Band gap
- Al2CdSe4: 2.95 eV
- Ba3SnSb2Se8: 0.97 eV
- RbHgSbSe3: 1.75 eV
- Tl0.9In0.9Sn0.1Se2: 1.66 eV